Measured properties

## GdBi (Fm-3m, by magnetic susceptibility, on a single crystal)
Experimental results
Curie-Weiss temperature: -48.6 K